It takes 1.5 eV to lift an electron across the bandgap of Ag0.65Bi0.45I2. How wide is the bandgap in AgRhO₂? It's about 1.7 eV. The accepted value for the bandgap of Cs₂InAgBr₆ is around 2.36 eV. For AgBi₂, the bandgap is zero. Ag₂Nb₄O₁₁ exhibits a bandgap of 3.1 eV. The valence and conduction bands of CdAg₂(PS₃)₂ are separated by 2.49 eV.